| composition | formation enthalpy [kJ/mol], experimental |
|---|---|
| CeNi (Cmcm, powder) | -61 |
| NdPt (Pnma) | -209 |
| BaMoO3 (Pm-3m, give or take 0.031, at 298 K, by bomb calorimetry and emf) | -1230 |
| CdTe (F-43m) | -100 |
| TlAgSe (Pnma, 298 K) | -74 |
| GdPb3 (Pm-3m, give or take 0.021, a preliminary result, at room temperature, by direct calorimetry) | -180 |
| Na2SiO3 (Cmc21, 298 K) | -1600 |
| Al2Zr (P63/mmc, C14 Laves, MgZn2 type (hP12), 298 K) | -169 |
| Li2CuO2 (Immm, powder, 298 K) | -778 |
| LiNO3 (R-3c, 298.15 K) | -483 |
| CdTe (F-43m, at 298 K, by metal solution calorimetry) | -101 |
| GdF3 (Pnma, 298.15 K) | -1700 |
| LiZnN (F-43m, powder) | -137 |
| GdNi (Cmcm, by direct synthesis calorimetry) | -60 |
| Na3Hg2 (P42/mnm, powder) | -94 |
| C6H8O2 (C2/c, 298 K) | -391 |
| Ni2MnGa (Fm-3m, give or take 0.04, by high-temperature direct reaction calorimetry) | -119 |
| RhO2 (P42/mnm, extrapolated from measurements at 850 to 1,050 K, at 298 K, from a solid-state electrochemical cell's emf) | -245 |
| Eu2Ti2O7 (Fd-3m, powder, 298.15 K) | -3650 |
| CaCrO4 (I41/amd, powder, 298 K) | -1400 |
| PrN (Fm-3m, powder, 298 K) | -321 |
| C5H10O3N2 (P212121) | -826 |
| YbOF (P21/c, powder, 298 K) | -1170 |
| C7H6N2 (P21) | 152 |
| Mn3N2 (I4/mmm, give or take 0.016, for the composition Mn₃N₁.₉₅, by oxide melt solution calorimetry) | -194 |
| In0.3Pb0.7 (Fm-3m, 315 K) | 1 |
| Y3Fe5O12 (Ia-3d, powder, cubic garnet, 298 K) | -4980 |
| Ag2SeO3 (P21/c) | -365 |
| YAs (Fm-3m, 298 K) | -324 |
| RbCdCl3 (Pnma, by solution calorimetry) | -856 |
| TiNi3 (P63/mmc, by direct synthesis calorimetry) | -169 |
| ScP (Fm-3m, 298 K) | -343 |